Table 2. Bandgap of some solids
Material	E_g (eV)
AgCl	3.2
Hg3AsS4Cl	2.41